Table 6. Gap of some solids
Material	$E_g$ (eV)
BaYSi4N7	4.9
BaHf0.64Zr0.36S3	1.96
BaPtP	0
BaGa2Sb2	0.35
BaLa4Ti4O15	3.85
Ba2InSbSe5	1.92